Reported measurements

[experimental] MoS0.4Se1.6 (P63/mmc): unit cell = a = 3.262 Å